| Crystal | Gap (eV) |
|---|---|
| sodium iridate | 0.42 |
| UIrGe | 0 |
| Ge₅Ir₃La₂ | 0 |
| LiGa₂Ir | 0 |
| La₃Ir₃O₁₁ | 0.06 |
| CuIr₂S₄ | 0.15 |
| Ca₃Ir₄Ge₄ | 0 |
| Ge₁₀Ir₄Y₅ | 0 |
| HfIrSi | 0 |
| La₃Ir₄Sn₁₃ | 0 |